The band gap is 3.5 eV in Mn4Ta2O9, against 1.4 eV in TbMn2O5.

Yb(MnSb)2 exhibits a band gap of around 0.4 eV.

MnPt is metallic, so its band gap is 0 eV.

The band gap is 2.6 eV in MnZn(GeN2)2, against 2.32 eV in Zn0.88Mn0.12Te.

The accepted value for the band gap of Li3CaMnN3 is 1.19 eV.

For Mn0.5Cd0.5S, the band gap is approximately 2.24 eV.

Mn5Ge3 has a band gap of 0 eV. It is a metal.

For Cu2.05Mn0.98Sn0.99Se4, Eg = 1.21 eV.